Experimental results

| formula | elastic constant C12 [GPa], experimental |
|---|---|
| TbVO4 (I41/amd) | 55 |
| Si3N4 (P63) | 195 |